Sr0.25Pb1.75GeSe4's energy gap is 1.45 eV. The conduction band of RbPAuSe₃ lies 1.95 eV above its valence band. SiSe₂ is known to have an energy gap of 2.4 eV. Consider CuSbSe₂, which has an energy gap of around 1.1 eV. The accepted value for the energy gap of SnSe0.8Te0.2 is 0.6 eV. ScBr₃ is a wide-gap material. Its energy gap is 3.5 eV.